The band gap is 0 eV for V3Pd and 3.2 eV for ScV0.6P0.4O4.